TmSbPd
Band gap: 0.09 eV

ScPdGe
Band gap: 0 eV

LaPdBi
Band gap: 0.05 eV

Pd16S7
Band gap: 0 eV